Band gap
- ScPdSi: 0 eV
- Pm: 0 eV
- PrLuSe3: 1.56 eV
- PrOs4Sb12: 0 eV
- Pr0.5Sr0.5MnO3: 0.3 eV
- praseodymium chromite: 3.2 eV